Cu2.10Zn1.02Ge0.77Si0.20Se4
Energy gap: 1.41 eV

K2ZnSe2
Energy gap: 3.4 eV

ZnSe
Energy gap: 2.7 eV

CuZn
Energy gap: 0 eV

Zn3Pb3TeP2O14
Energy gap: 4.9 eV

BaZn2As2
Energy gap: 0.23 eV